SrIBr has a bandgap of 5.7 eV.

The accepted value for the bandgap of RbGeBr₃ is 2.74 eV.